Nd3WO6Cl3
Band gap: 3.66 eV

Nd2S3
Band gap: 2.65 eV

Nd2Se3
Band gap: 1.6 eV

NdCuTeO
Band gap: 2.26 eV